Gadolinium disilicide is a metal, with no forbidden gap. For Gd2Ti2S2O5, the forbidden gap is about 1.88 eV. AgGa0.5In0.5Se2's forbidden gap is approximately 1.4 eV. LiBa2GaS4 is a wide-gap material whose forbidden gap is about 3.54 eV.